For Ce3Br(SiS4)2, the band gap is around 2.82 eV.

The band gap of BiBr0.5I0.5 is 0.1 eV.

The accepted value for the band gap of CuAlBr4 is about 4.39 eV.

Another example is InSb2Se4Br, with a band gap of approximately 1.35 eV.

Cs2BiAgBr6 (E_g = 2.19 eV) is a semiconductor.

What is the band gap of GdBrH2? It is around 2.66 eV.